BeAlSiO5H (P21/c, at 589 nm, least principal value) by measurement -> refractive index 1.652